Table 9. Band-gap energy of some solids
Material	Eg (eV)
Ba₂SnS₃F₂	3.21
BaZr0.8Sn0.2O3	4.5
Ba₄In₈Sb₁₆	0.1
BaHf0.176Zr0.824S3	1.88
Ba0.42Sr0.58Si2	1.17
Au₅Ba	0
BaCdGeS₄	2.58
BaMgF₄	9.5
BaZr0.96Fe0.04O3	3.4
Ba₂MgMoO₆	2.7